Cu₂BaSiSe₄ (Eg = 2.62 eV) is a semiconductor.

Eg(CuPS₃) = 2.2 eV.

CuGaSe₂ possesses a forbidden gap of 1.68 eV.

Ca₃Cu₂O₄Cl₂ (Eg = 1.4 eV) is a semiconductor.